In the laboratory, NaBr (Fm-3m) shows a Eu2+ Stokes shift of 0.13 eV. According to lab measurements, CaS (Fm-3m, from compiled spectroscopic data) has a Eu2+ Stokes shift of 0.16 eV.